Zn₃WN₄ possesses a band gap of 4.0 eV.

VNi₂Al has a band gap of 0 eV. It is a metal.